Experimental results

[measured] Li (Im-3m, polycrystal): Change in the cubic lattice parameter of bcc Li per at% of Ag in solid solution, for dilute alloys below 0.5 at% Ag (negative means the lattice shrinks as Ag is added): value = -1.7 1e-2 A per at% Ag